Bandgap
- Tl2InGaTe4: 0.88 eV
- CuIn5Te8: 0.94 eV